Band gap
- Sr₂SnS₅: 2.38 eV
- CsDyZnS₃: 3.84 eV
- chromium sesquisulfide: 0.9 eV
- iron thiogermanate: 1.36 eV
- dirhodium trisulfide: 0.8 eV
- CoC₂(SN)₂: 3.2 eV
- Cu₃GdS₃: 1.62 eV
- copper indium disulfide: 1.53 eV
- Sm₂Ti₂S₂O₅: 2.0 eV
- Mo₆I₂S₆: 0 eV